Laboratory data

- H2C2NO (P21/c): unit cell (measured) 9.50 Å³ per atom
- Fe0.25Pd0.75 (Fm-3m, disordered Cu type, 297 K): unit cell (measured) a = 3.851 Å
- CsOsC3Cl3O3 (P21/c): unit cell (measured) 22.81 Å³ per atom
- YAg (Pm-3m, 300 K): unit cell (measured) a = 3.619 Å
- PbSO3 (P21/m): unit cell (measured) 14.77 Å³ per atom
- CaFeSO (P63mc, 6 K): unit cell (measured) a = 3.752 Å, c = 11.384 Å
- Na3ErCl6 (P21/c): unit cell (measured) 25.21 Å³ per atom
- C5H4O (P21, 200 K): unit cell (measured) 9.70 Å³ per atom